Experimental results

[experimental] Ca2SnO4 (Pbam, powder, 295 K): Linear compressibility of the b axis (b = 9.6990 Å, Pbam, the softest axis) at room temperature, -(1/b) db/dP; positive means the axis shortens under hydrostatic pressure. Data reach about 20 GPa; the fitted range isn't stated, so it needn't be the zero-pressure limit: value = 2.75 1e-3 1/GPa
[experimental] SiO2 (P42/mnm): Compressibility of the four shorter, equatorial Si-O bonds of stishovite, -(1/d0) dd/dP, from a linear fit between 0 and 15 GPa (positive means the bond shortens): value = 0.7 1e-3 1/GPa
[experimental] GaAgO2 (R-3m, 3-layer polytype, powder, 295 K): Linear compressibility of the c axis (hexagonal axes) of delafossite AgGaO2, -(1/c0) dc/dP, under hydrostatic pressure from 1.7 to 9.7 GPa at room temperature (positive means c shrinks): value = 1.14 1e-3 1/GPa
[experimental] Ga2O3 (C2/m, nanostructure, 295 K): Linear compressibility of the b axis of 14 nm β-Ga2O3 nanocrystals under hydrostatic pressure at room temperature: fractional shortening per GPa (positive means the axis shrinks): value = 1.3 1e-3 1/GPa
[experimental] TlInSe2 (I4/mcm): Linear compressibility of the a axis (across the chains) of tetragonal TlInSe2 at low pressure, -(1/a) da/dP, positive for contraction, from data up to 3.3 GPa: value = 14.23 1e-3 1/GPa
[experimental] Bi2S3 (Pnma): Linear compressibility -(1/c) dc/dP of Bi2S3 at room pressure along the Pnma c axis (c = 11.129 A, across the ribbons within a layer) under hydrostatic pressure; positive means the axis shortens: value = 9.5 1e-3 1/GPa
[experimental] Ga2HgSe4 (I-4, powder, 295 K): Linear compressibility of the a axis of HgGa2Se4, -(1/a)(da/dP) at zero pressure, under hydrostatic compression (not biaxial strain), from data up to 13.2 GPa; positive means the axis shortens under pressure: value = 9.2 1e-3 1/GPa
[experimental] CdCO3 (R-3c, powder, 295 K): Mean linear compressibility of the hexagonal a axis, -d(a/a0)/dP, over 0 to 7.6 GPa at room temperature (positive means a shrinks under pressure); first of two runs, with a0 from the recovered sample: value = 1.28 1e-3 1/GPa
[experimental] ZrNCl (R-3m, in the basal plane, 295 K): Relative change of the in-plane lattice constant with pressure, (1/a)(da/dP), of chlorine-deintercalated beta-ZrNCl0.7 at room temperature, from a Murnaghan fit to data up to 5.2 GPa (negative means contraction): value = -2.8 1e-3 1/GPa
[experimental] CdCO3 (R-3c, powder, 295 K): Mean linear compressibility of the hexagonal a axis, -d(a/a0)/dP, from 0 to 7.3 GPa at room temperature (positive means a shrinks under pressure; run 2, a0 taken from the recovered sample): value = 1.4 1e-3 1/GPa
[experimental] Ga2O3 (C2/m): Linear compressibility of the b axis of bulk β-Ga2O3 under pressure: fractional shortening per GPa (positive means the axis shrinks): value = 1.45 1e-3 1/GPa
[experimental] Ga2S3 (Cc, powder, 295 K): Zero-pressure linear compressibility of the a axis under hydrostatic pressure, -(1/a) da/dP (Cc cell with a = 11.12 A, beta = 121.3 degrees; positive means it shortens): value = 9.05 1e-3 1/GPa
[experimental] Ga2HgS4 (I-4, powder): Linear compressibility of the a axis of HgGa2S4 under hydrostatic pressure, -(1/a)(da/dP) at zero pressure and room temperature, from data below 10 GPa (positive: the axis shortens under pressure): value = 7.6 1e-3 1/GPa